The accepted value for the band gap of BaBrI is 5.58 eV. The band gap of Re₆S₈Br₂ (1.7 eV) is narrower than that of Cs2SnCl5.77Br0.23 (4.63 eV). Take the band gap of Cs₂Sn₂Br₃I₃ to be about 1.56 eV. The conduction band of sodium bromate (NaBrO₃) lies 4.85 eV above its valence band. $E_g$(Hg₂TeBr₃) = 2.03 eV. CuAlBrCl₃ ($E_g$ = 4.39 eV) is a wide-gap material. Rubidium bromide (RbBr) is an insulator whose band gap is 7.4 eV. How wide is the band gap in CsSnBr0.99Cl2.01? It's 2.42 eV. What is the band gap of plumbous bromide? It is around 4.23 eV.